[experimental] HfS2 (P-3m1, 295 K): Linear pressure coefficient of the Raman shoulder at 321.1 cm-1, assigned to the A2u(LO) phonon, of bulk 1T-HfS2, hydrostatic pressure up to 10 GPa at room temperature (positive = stiffens): value = 3.58 cm-1/GPa
[experimental] C4H10N2O4 (P212121): Rise in wavenumber per GPa of hydrostatic pressure of the 2958 cm-1 symmetric CH2 stretching Raman mode of L-asparagine monohydrate (one linear fit from ambient pressure to 9.9 GPa, across several reported transitions; positive = stiffening): value = 8.1 cm-1/GPa